$E_g$(La4Ti3O12) = 3.9 eV.

CaLa2Ti3O10 is a wide-gap material with a band gap of approximately 3.4 eV.

LaZnPO has a 1.5 eV band gap.

LaAl2Ge2 has a band gap of 0 eV. It is a metal.

La3Pt4 has a band gap of 0 eV. It is a metal.

LaTe3 is a metal ($E_g$ = 0 eV).